Some typical values of the band gap are 0.25 eV for FePS, 0.06 eV for FeSi, 2.19 eV for Ca2FeClO3, 2.12 eV for Fe2TiO4, 0 eV for FeGe, 1.32 eV for Co0.6Zn0.4Fe2O4, 0.2 eV for FeAs2, 0 eV for FeAs, 1.03 eV for Ba3Fe2O5Cu2S2 and 2.5 eV for Fe10Ti10O35.